E_g(Lu0.5Ho0.5VO4) = 3.68 eV. The band gap of Cu3HoS3 (1.65 eV) is narrower than that of HoVO4 (3.79 eV). The band gap of Hg0.85Mn0.15Se is about 0.41 eV. Tl2Hg3S4 and Cs2HgSe2 have band gaps of 2.05 and 2.9 eV, respectively. Hg3NbF6 is a metal, with no band gap. The band gap in Hg3AsS4Br amounts to 2.43 eV. For Cd0.2995Hg0.7005Te, E_g = 0.23 eV. With a band gap of 2.0 eV, HgS is a semiconductor.